The accepted value for the band gap of Gd₂CuO₄ is 1.41 eV. GdAlO₃ possesses a band gap of approximately 7.08 eV. CsZnGdTe₃ has a wider band gap (2.12 eV) than PbGd₂Te₄ (0.46 eV). GdCrO₃ is a wide-gap material. Its band gap is 3.21 eV. Another example is Gd₂TiZnO₆, with a band gap of around 3.8 eV.